Mn3SnC (Pm-3m, powder, 279 K): Approximate relative jump of the cubic lattice constant, delta a / a, at the first-order magnetic transition (about 279 K); positive means the ferrimagnetic phase is larger than the paramagnetic phase by measurement -> value 0.1 %
InSb (F-43m, film): Share of the Bi atoms that sit substitutionally on Sb sites, in InSb with a Bi content of 0.6% of the anion sublattice by measurement -> value 96 %
Cu (Fm-3m, nanostructure): Approximate increase in the spacing of close-packed planes on going from fcc Cu (111) to hcp (2H, P63/mmc) Cu (002), in nanocrystals of similar size (positive means hcp is larger) by measurement -> value 1.4 %
Mg (P63/mmc, powder, 300 K): Size of the volume change at the pressure-driven hcp to bcc transition of Mg, as a percentage of the zero-pressure volume, from two-phase patterns at 47-57 GPa and room temperature by measurement -> value 0.45 %
Fe (Im-3m, powder): Expansion of the average lattice volume of bcc Fe when 65 at.% of the Fe is replaced by Zn (approximate; positive means larger than pure Fe); the expansion grows linearly with Zn content up to that amount by measurement -> value 13.4 %
InSb (F-43m): Share of ion-implanted Li atoms in InSb that sit on substitutional lattice sites, after they move there from interstitial sites on warming between 130 and 200 K (lower end of the reported range of about 60–70%, in both p-type and n-type InSb) by measurement -> value 60 %
LaSe (Fm-3m, powder): Volume decrease of LaSe at the pressure-induced rock-salt (B1) to CsCl-type (B2) transition at 19 GPa, as a percentage of the B1 volume just before the transition (positive means the volume shrinks) by measurement -> value 10.5 %
ReB2 (P63/mmc, film): Relative change of the lattice constant a (positive = expansion) on dissolving 3.5 at.% Al in a sputtered ReB2 film, (Re0.67Al0.10)B2 against Al-free Re0.85B2. The authors write Al on the Re sublattice, not on B sites; the site was not measured by measurement -> value 0.31 %
Pb (Fm-3m, 295 K): Relative drop in atomic volume when hcp lead (the high-pressure form of fcc lead) transforms to bcc under pressure at room temperature (positive means bcc is denser) by measurement -> value 0.7 %
AlB2 (P6/mmm, powder, along c, 16 to 298 K): Total relative increase of the lattice constant c on warming from 16 K to 298 K (positive = expansion) in Al0.5Mg0.5B2, i.e. AlB2 with half of the Al replaced by Mg, with Al and Mg ordered in alternate layers by measurement -> value 0.173 %
GaN (P63mc): Share of implanted Na atoms (55 ppm at the peak) that occupy substitutional Ga sites in GaN after a 10 min anneal at 800 °C (17% remain on octahedral interstitial sites) by measurement -> value 54 %
GaCuSe2 (I-42d): Relative volume reduction of CuGaSe2 at its pressure-induced transition from chalcopyrite (I-42d) to rocksalt (Fm-3m) near 13 GPa (positive: the volume shrinks) by measurement -> value 13 %
GeTe (R3m, powder): Approximate total relative increase of the unit-cell volume on warming from 25 K to 300 K in rhombohedral GeTe with 50% of the Te replaced by Se (about 0.8% in pure GeTe) by measurement -> value 0.6 %
NbSe2 (P63/mmc, powder): Increase of the superconducting condensate's zero-temperature inverse squared London penetration depth (superfluid density over effective mass, proportional to the squared superfluid plasma frequency, not the normal-state Drude one) in 2H-NbSe2 from ambient pressure to 2.2 GPa of hydrostatic pressure; positive means it rises by measurement -> value 31.4 %
GdMgAg (P-62m, polycrystal): magnetoresistance in 14 T at the Curie temperature (about 39 K) by measurement -> value -55 %
ZrSiO4 (I41/amd): Decrease in unit-cell volume when all Zr in ZrSiO4 is replaced by Hf, relative to a published zircon cell (positive means HfSiO4 is smaller) by measurement -> value 1.24 %